CuAl0.5Ga0.5O2's band gap is around 2.84 eV. Pd₂HfAl is a metal (E_g = 0 eV). CeFe₂Al₁₀ is known to have a band gap of about 0.06 eV. The band gap of Al(FeB)₂ is 0 eV, as it is metallic.